{"formula": "Xe (Fm-3m, 10 K)", "source": "measured", "elastic constant C11 [GPa]": 5.27}
{"formula": "Fe0.696Ni0.304 (Fm-3m)", "source": "measured", "elastic constant C11 [GPa]": 140.4}
{"formula": "NaBrO3 (P213, at 298 K, by ultrasonic pulse superposition)", "source": "measured", "elastic constant C11 [GPa]": 55.8}
{"formula": "GaN (F-43m, 4.7 K)", "source": "measured", "elastic constant C11 [GPa]": 285}